Table 6. Forbidden gap of some solids
Material	$E_g$ (eV)
BaRh2P2	0
EuCo2P2	0
ZnPS3	3.4
tin hexaselenohypodiphosphate (Sn2P2Se6)	1.73
V2PO5	0.48
AgHgPS4	2.63